Reported measurements

- LaEuI4 (C2/c): unit cell (measured) 38.22 Å³ per atom
- Bi6Te7 (P-3m1, powder): unit cell (measured) a = 4.424 Å
- BaTm2NiO5 (Immm): unit cell (measured) a = 3.751 Å, b = 5.721 Å, c = 11.246 Å, 13.41 Å³ per atom
- CsGdMnSe3 (Cmcm, 153 K): unit cell (measured) a = 4.236 Å, b = 15.761 Å, c = 11.138 Å
- YbFe2O4 (R-3m): unit cell (measured) a = 3.455 Å, c = 25.054 Å, 12.33 Å³ per atom
- Sr2NI (R-3m, powder): unit cell (measured) c = 23.114 Å
- H13C6NO3 (P-1, 173 K): unit cell (measured) 8.51 Å³ per atom
- FeNi (Fm-3m): unit cell (measured) a = 3.583 Å
- CH3NH3Pb0.39Sn0.61I3 (I4cm, tetragonal perovskite): unit cell (measured) a = 8.82 Å, c = 12.64 Å
- Na2Ga2As3 (P21/c): unit cell (measured) 22.81 Å³ per atom
- HoMnO3 (Pnma, ceramic, orthorhombic perovskite (Pbnm), Pbnm setting, 300 K): unit cell (measured) a = 5.262 Å, b = 5.83 Å, c = 7.382 Å
- Gd0.9Y0.1Ni3 (R-3m): unit cell (measured) a = 5.002 Å, c = 24.591 Å
- ErPaO4 (Fm-3m): unit cell (measured) a = 5.355 Å
- C9H4Cl3IO (C2/c, 295 K): unit cell (measured) a = 22.173 Å, b = 7.687 Å, c = 13.831 Å
- CsO2 (I4/mmm): unit cell (measured) a = 4.477 Å, c = 7.35 Å, 24.55 Å³ per atom
- Na3H(SO4)2 (P21/c, 293 K): unit cell (measured) a = 8.644 Å, b = 9.641 Å, c = 9.139 Å
- Li2C2H8N8O8 (C2/c, 153 K): unit cell (measured) a = 6.141 Å, b = 14.773 Å, c = 11.457 Å
- PbZr0.5Ti0.5O3 (P4mm): unit cell (measured) a = 4.038 Å, c = 4.128 Å
- Na0.96In0.96Sn1.04O4 (Pnma, 298 K): unit cell (measured) a = 9.532 Å, b = 3.172 Å, c = 11.293 Å
- Na2Ca4YZrSi4O15F3 (P-1): unit cell (measured) 13.19 Å³ per atom
- CaTiGeO5 (P21/c, 293 K): unit cell (measured) c = 7.158 Å
- H13PbC6Br4N3 (P21/c, 293 K): unit cell (measured) 13.27 Å³ per atom
- KB6H6 (Fm-3): unit cell (measured) a = 10.629 Å, 11.55 Å³ per atom
- Mo2SBr2 (Cmcm, 297 K): unit cell (measured) a = 17.27 Å, b = 6.58 Å, c = 11.9 Å